CaSi₂ has a band gap of 0 eV. It is a metal.

With a band gap of around 4.56 eV, Y₄AlSiNO₈ is a wide-gap material.

The valence and conduction bands of SrSi₂O₂N₂ are separated by 5.88 eV.

Yb₂AlSi₂ is a metal, with no band gap.

CeCo₂Si₂ has no band gap: it is a metal.

For URhSi, the band gap is zero.